The accepted value for the energy gap of ZnGa₂Te₄ is 1.35 eV.

What is the energy gap of Mo₆Te₈? It has none, as it is a metal.

EuGa₂Te₄'s energy gap is 1.1 eV.

For Sb₂Te₃, the energy gap is approximately 0.3 eV.

InTe (Eg = 0.22 eV) is a narrow-gap material.

TaTe₄ has no energy gap: it is a metal.